The bandgap is 0 eV for LuAl3, 0 eV for LuH2, 11.0 eV for LiLuF4 and 5.64 eV for Ba3Lu4O9.